The bandgap is 2.39 eV for CrNbO₄, 0 eV for NbRuSi, 3.7 eV for KNb₃O₈, 0 eV for NbN, 4.0 eV for LiNbO₃, 2.08 eV for FeNb₂O₆, 0 eV for Nb₃Se₄, 3.1 eV for Bi₃TiNbO₉, 0 eV for Nb₂SC and 2.95 eV for Pb₃Nb₄O₁₃.